ZrRhSi is a metal (E_g = 0 eV).

The valence and conduction bands of OsSi2 are separated by about 1.4 eV.

Nb3Si has a band gap of 0 eV. It is a metal.

USi3 has no band gap: it is a metal.

The band gap of ZrSi2 is 0 eV, as it is metallic.

Be3Al2Si6O18 has a 8.9 eV band gap.